Table 2. Band gap of some solids
Material	Eg (eV)
TiTe₂	0
SbTeI	1.28
Tl₂SnTe₅	0.25
BeTe	2.8
EuTe	2.0
InTe	0.22